formula, source, elastic constant C66 [GPa]
BaTiO3 (P4mm), experimental, 127
Ca(HO)2 (P-3m1), experimental, 36.3
"ZrSiO4 (I41/amd, 295 K)", experimental, 49
"ReB2 (P63/mmc, hexagonal ReB2 type, 295 K)", experimental, 241
AlHO2 (Pmn21), experimental, 129.2
"SiO2 (P3221, at 303 K, by resonant ultrasound spectroscopy, on single crystals)", experimental, 40
"CH4N2S (Pnma, 293 K)", experimental, 0.7
"YNi2B2C (I4/mmm, 300 K)", experimental, 142
"HoNi2B2C (I4/mmm, 77 K)", experimental, 151.5